Take the band gap of BiCuSO to be about 1.07 eV. CaMnBi2 is a metal, with no band gap. What is the band gap of La4Bi3? It has none, as it is a metal. BiOBr0.375I0.625 is known to have a band gap of 1.76 eV.